KSb ($E_g$ = 0.9 eV) is a semiconductor.

The valence and conduction bands of K2Zn3S4 are separated by around 3.7 eV.

The accepted value for the gap of KEuSiS4 is about 1.72 eV.

Another example is potassium hexatitanate (K2Ti6O13), with a gap of 3.5 eV.

What is the gap of potassium hexabromotellurate(IV) (K2TeBr6)? It is 2.17 eV.

KC6 has no gap: it is a metal.

K2Cd2Te3 is a semiconductor whose gap is around 1.93 eV.

K2Mg0.5Zn2.5Se4 has a gap of 3.06 eV.

The gap of Ir3Si5Y2 is 0 eV, as it is metallic.

Li2IrSi3 has a gap of 0 eV. It is a metal.